Band-gap energy
- K4Nb6O17: 3.3 eV
- Sr2V2O7: 2.97 eV